Consider SnO₂, which has a band gap of 3.6 eV.

The accepted value for the band gap of BaZrO₃ is 5.3 eV.

Another example is B₂O₃, with a band gap of 9.0 eV.

CsBa₂Nb₃O₁₀ is a wide-gap material. Its band gap is about 3.25 eV.